| Material | Band gap (eV) |
|---|---|
| FeNbO₄ | 2.05 |
| Fe₂SiSe₄ | 0.66 |
| TlFeSe₂ | 0.68 |
| Bi₂Fe₄O₉ | 2.1 |